Experimental results

formula, source, unit cell
AlNi3 (Pm-3m), experimental, a = 3.57 Å
"C7H6Cl4N2O2 (Cc, 295 K)", experimental, 13.3 Å³ per atom
"C10H12CdN10O12 (P-1, 295 K)", experimental, 10.0 Å³ per atom
Tb (P63/mmc), experimental, "a = 3.6 Å, c = 5.69 Å, 32.0 Å³ per atom"